Reported measurements

compound	value (experimental) [1e-3 A^2]
CoSi (P213): EXAFS Debye-Waller factor (mean-square spread of the distance, thermal plus static) of the first-shell Co-Si pair at room temperature with 10% of the Si in CoSi replaced by Ge; absolute value, +/-0.3, against 5.9 in pure CoSi	6.3